Reported measurements

formula & method & value [K] \\
\hline
KRuO4 (I41/a, powder): Approximate temperature of the first-order structural transition, on heating, from orthorhombic Pnma pseudoscheelite to tetragonal I41/a scheelite in RbRuO4 (KRuO4 with all K replaced by Rb). The scheelite form is found only above it, whereas KRuO4 is scheelite at room temperature and below & experiment & 475 \\
Fe3N (P6322): Curie temperature of ε-Fe3N, below which the Fe moments order ferromagnetically (all parallel, perpendicular to the c axis) & experiment & 575 \\
Mn(BiTe2)2 (R-3m, film, 5 layers): Néel temperature of a five-septuple-layer MnBi2Te4 flake, ferromagnetic layers coupled antiferromagnetically (25 K in the bulk) & experiment & 23 \\
GaFe3 (Pm-3m, polycrystal): Approximate Curie temperature (ferromagnetic to paramagnetic) of fcc L12-type Fe3Ga with about a third of the Fe replaced by Mn (near Fe2MnGa), which turns ferri- or antiferromagnetic below about 300 K & experiment & 730 \\
Cr2NiO4 (Fd-3m, powder): Ferrimagnetic Curie temperature with 15% of the Ni replaced by Cu, raised from 74 K in undoped NiCr2O4 (spinel Jahn-Teller distorted at this temperature) & experiment & 85 \\
SrFeO3 (Pm-3m): Antiferromagnetic ordering (Néel) temperature with two thirds of the Fe in SrFeO3 replaced by Mn (cubic, oxygen-deficient sample) & experiment & 180 \\
BaFeO3 (Pm-3m, film): Curie temperature of a cubic perovskite BaFeO3 film: paramagnetic above, ferromagnetic (Fe spins parallel) below, from magnetization against temperature in 10 kOe & experiment & 115 \\
MnPSe3 (R-3, film): Néel temperature (in-plane Néel-type antiferromagnetic order) of a bulk-like MnPSe3 flake about 100 nm thick, the thick limit for few-layer (0001) sheets & experiment & 67.9 \\
MnNiSb (F-43m, polycrystal): Antiferromagnetic Néel temperature with 95% of the Ni in NiMnSb replaced by Cu & experiment & 51 \\
Mn3GaN (Pm-3m): Width of the temperature window in which Mn3GaN with 20% of the Ga replaced by Fe contracts on heating (widened from 22 K in the undoped compound) & experiment & 51 \\
Fe2As (P4/nmm, powder): Néel temperature: second-order transition from the paramagnet to antiferromagnetic order with the moments perpendicular to the c axis & experiment & 353 \\
Cr2CuSe4 (Fd-3m, powder): Ferromagnetic Curie temperature of CuCr1.5Ti0.5Se4 (25% of Cr replaced by Ti), lowered from the roughly 430 K quoted for undoped CuCr2Se4 & experiment & 250 \\
LiCrTe2 (P-3m1): Néel temperature, from the paramagnet to A-type antiferromagnetic order (ferromagnetic (0001) Cr planes stacked antiparallel along c), from the susceptibility in a 0.5 T field perpendicular to the ab plane & experiment & 143.8 \\
LaCoO3 (C2/c): Approximate spin gap (E/kB) from the non-magnetic singlet ground state of Co up to the lowest magnetic state (positive = non-magnetic is lower) & experiment & 100 \\
Mn3Sn (P63/mmc, polycrystal): Curie temperature (ferromagnetic to paramagnetic) of Mn2.1Fe0.9Sn, with 30% of the Mn replaced by Fe & experiment & 272 \\
HgTe (F-43m, film): Temperature at which the Γ6–Γ8 gap of Hg1-xCdxTe with x = 0.155 passes through zero; the bands are inverted (semimetal) below it and a normal gap opens above it & experiment & 77 \\
RbNiCl3 (P63/mmc): Separation TN1 - TN2 between the upper and lower antiferromagnetic ordering (Neel) temperatures of RbNiCl3 with 5% of the Ni replaced by Co; Co widens it, from about 0.14 K in the pure crystal (TN1 = 11.25 K, TN2 = 11.11 K) & experiment & 9 \\
Cr2GaC (P63/mmc, film): Magnetic ordering temperature with 50% of Cr replaced by Mn: broad transition (±30 K) from soft, non-collinear ferromagnetic order to the paramagnetic state & experiment & 230 \\
InAgTe2 (I-42d): Observed order-disorder transition temperature of AgInTe2: on heating above it, the chalcopyrite (I-42d) order of Ag and In on the cation sites is lost, giving the cation-disordered zinc-blende (F-43m) phase & experiment & 910 \\
CrCuSe2 (R3m, polycrystal): Cu-sublattice order-disorder (superionic, R3m to R-3m) transition temperature of CuCrSe2 with no S; it rises as S replaces Se, staying below the rule of mixtures, to 688 K in CuCrS2 & experiment & 365 \\
NaCN (Pmmn, powder): Ferroelastic ordering temperature of the CN axes (cubic to Immm, above the Pmmn ground state) with 6% of the Na in NaCN replaced by K (288 K in pure NaCN) & experiment & 226 \\
Mn3Sn (P63/mmc, powder): Temperature of the pressure-induced transition from commensurate inverse triangular antiferromagnetic order (above) to incommensurate antiferromagnetic order (below) in Mn3.05Sn0.95 at 1.5 GPa hydrostatic pressure; at ambient pressure the order stays commensurate below the Neel temperature of about 420 K & experiment & 175 \\
Mn2AlB2 (Cmmm, powder): Curie temperature (ferromagnetic order) with all of the Mn replaced by Fe (Fe2AlB2) & experiment & 292.4 \\
NbSe2 (P-6m2, nanostructure, 1 layer): Superconducting transition temperature (50% of normal resistance) of monolayer NbSe2, lowered from 7.2 K in the bulk 2H crystal & experiment & 3.1 \\